- LaTiNO2 (Imma): unit cell (measured) a = 5.571 Å, b = 7.879 Å, c = 5.603 Å